Table 2. Band gap of some solids
Material	Eg (eV)
AgCNO	4.0
Bi₂Mo₃O₁₂	2.88
AgScO₂	3.8
LaCrO₃	3.21
Na₂Ti₆O₁₃	3.5
LiNbO₃	4.0